Take the band gap of CeTi2O6 to be about 2.7 eV.

What is the band gap of RuTi? It has none, as it is a metal.

The valence and conduction bands of Hf0.3Ti0.7Se2 are separated by around 0.1 eV.

PtTi3 is a metal, with no band gap.

The band gap is 3.64 eV in Li2La2Ti3O10, against 2.12 eV in Fe2TiO4.

TiN is a metal (Eg = 0 eV).

Ca3Ti2O7 is a wide-gap material with a band gap of 3.94 eV.

Cs2TiI6 has a band gap of 1.02 eV.

The conduction band of Ti0.875V0.125O2 lies around 2.59 eV above its valence band.